Another example is Tl4GeSe4, with a band gap of 1.6 eV.

For Cs2Tl2Cl6, E_g = 2.5 eV.

It takes 1.86 eV to lift an electron across the band gap of Tl6SeI4.

Consider Hf0.3Ti0.7Se2, which has a band gap of approximately 0.1 eV.

Another example is BaLa2Ti3O10, with a band gap of 3.33 eV.

The conduction band of Ti0.9688V0.0312O2 lies 3.22 eV above its valence band.